Ti0.995Cu0.005O2
Energy gap: 3.17 eV

Zr0.8Ti0.2S3
Energy gap: 1.65 eV

Cu3TiO4
Energy gap: 2.15 eV

Ti3Bi
Energy gap: 0 eV

Cs2TiBr2I4
Energy gap: 1.04 eV

Ti0.99Cu0.01O2
Energy gap: 3.08 eV